Forbidden gap
- Li₃InP₂: 1.99 eV
- Cu₃PS₃Se: 2.06 eV
- Cs₆Sn₂Se₄(PSe₅)₂: 2.09 eV
- LiMgP0.83V0.17O4: 3.9 eV